Laboratory data

Experiments find that Mg2Ge (Fm-3m, at the higher temperatures up to 300 K, by optical absorption, on a single crystal) has a temperature slope of the gap of -0.18 meV/K.